{"formula": "HoMgSn (I4/mmm, powder, for Ho, 2 K)", "source": "measured", "ordered moment [μB]": 9.86}
{"formula": "Cr0.898Fe0.102 (Im-3m, for Cr, 4.2 K)", "source": "measured", "ordered moment [μB]": 0.42}